ZnS0.5Te0.5 is a semiconductor whose forbidden gap is approximately 2.36 eV. BiGaTeO6 is characterized by a forbidden gap of 3.49 eV. For Ga2Se0.3Te2.7, $E_g$ = 1.15 eV. The forbidden gap in Mg3Pb3TeP2O14 amounts to around 4.96 eV. What is the forbidden gap of Cs2TeBr6? It is approximately 2.2 eV. For Tl5Te3, the forbidden gap is zero.